Ti0.997V0.003O2 is known to have a band gap of approximately 3.16 eV. Cu3V2O8's band gap is 2.0 eV. VRe3 has a band gap of 0 eV. It is a metal. LiMgVO4 has a band gap of approximately 3.43 eV.